The band gap of Ba3In2O5Cu2S1.5Se0.5 (1.65 eV) is narrower than that of Cs2Sb2Sn3S10 (2.34 eV).

BaSnS2 is a semiconductor. Its band gap is 2.4 eV.

BaCdGeS4 has a wider band gap (2.58 eV) than lead(II) sulfide (PbS) (0.41 eV).

Cu2Tl2SnS4 is a semiconductor. Its band gap is about 1.4 eV.